Measured properties

CsSnBr3 (Pm-3m) | experimental | melting point 723 K
C6H14 (P-1) | experimental | melting point 177.8 K
HfRe2 (P63/mmc) | experimental | melting point 3433 K
YFe3 (R-3m) | experimental | melting point 1608 K
CsGaS2 (C2/c, roughly, by thermal analysis) | experimental | melting point 1370 K
Ni0.93S (P63/mmc) | experimental | melting point 1272 K
In2Te3 (F-43m, polycrystal) | experimental | melting point 938 K
Ni5Ge3 (P63/mmc) | experimental | melting point 1458 K
ISe2Tl5 (I4/mcm, by differential thermal analysis) | experimental | melting point 720 K
HoZn (Pm-3m) | experimental | melting point 1382 K
C6H10N4O6S (P-1) | experimental | melting point 359 K
Zr2Co (I4/mcm) | experimental | melting point 1323 K
AuGa2 (Fm-3m) | experimental | melting point 765 K
C11H7N (P21) | experimental | melting point 308.6 K
Sc (Im-3m) | experimental | melting point 1812 K
Mg2Cu (Fddd) | experimental | melting point 841 K
AlPd2 (Pnma) | experimental | melting point 1691 K
CaMoO4 (I41/a) | experimental | melting point 1750 K
ScAu2 (I4/mmm, polycrystal) | experimental | melting point 1865 K
IBr (Cmc21) | experimental | melting point 313.1 K
HoS0.994O0.006 (Fm-3m) | experimental | melting point 2608 K
CuGeO3 (Pmma) | experimental | melting point 1446 K
MgP2O6 (C2/c) | experimental | melting point 1438 K
K3NdBr6 (Fm-3m) | experimental | melting point 918 K
C6Br6 (P21/c) | experimental | melting point 600 K
CeSn3 (Pm-3m) | experimental | melting point 1443 K
TiC (Fm-3m) | experimental | melting point 3373 K
Cs3LaI6 (Fm-3m) | experimental | melting point 941 K
PF5 (P63/mmc) | experimental | melting point 179 K
CaAl2Si2O8 (P-1) | experimental | melting point 1823 K
LaAu2 (Imma) | experimental | melting point 1487 K
BaSe (Fm-3m) | experimental | melting point 2053 K